Gd3Ga5O12 is characterized by a bandgap of about 5.7 eV.

GdFe2BiO6 is a semiconductor with a bandgap of 1.8 eV.

Gd2CCl2's bandgap is 0.39 eV.

The valence and conduction bands of Ba2GdSbO6 are separated by about 4.46 eV.

PbGd2Te4 exhibits a bandgap of around 0.46 eV.

BiGdO3 is known to have a bandgap of 2.25 eV.

GdTe has no bandgap: it is a metal.

Cu3GdS3's bandgap is 1.62 eV.

The accepted value for the bandgap of BaGdCuSe3 is 1.96 eV.

The accepted value for the bandgap of Gd4Ti(SeO)4 is around 0.38 eV.